Consider RbZnAgS2, which has an energy gap of 2.05 eV. The energy gap of AgFeSe2 is approximately 0.23 eV. Ag3AuSe2 has an energy gap of 0.9 eV. With an energy gap of 0.9 eV, AgAsSe2 is a semiconductor.